Table 7. Energy gap of some solids
Material	$E_g$ (eV)
CeAl₃Ni₂	0
Sr₃AlSb₃	0.7